Ag₂BaGeS₄ exhibits a band gap of approximately 2.12 eV. CuInS0.4Se1.6 is a semiconductor. Its band gap is 0.99 eV. C₁₄H₈S₂ (Eg = 3.25 eV) is a wide-gap material. The band gap is 2.07 eV in La₄InSbS₉, against 1.5 eV in Cu₃LuS₃. The band gap in Ag₃PS₄ amounts to approximately 2.43 eV. For Mo₆S₈, the band gap is zero. In₂FeS₄ has a band gap of 1.38 eV. Eu₃S₄ and KAgTeS₃ have band gaps of 1.7 and 2.4 eV, respectively.